Na₃CuSnSe₄ is a semiconductor whose forbidden gap is approximately 2.07 eV.

The forbidden gap in NaScTe₂ amounts to 1.2 eV.